Tl0.9In0.9Sn0.1Se2 is known to have a band gap of about 1.66 eV.

How wide is the band gap in ZnCdSe₂? It's 2.1 eV.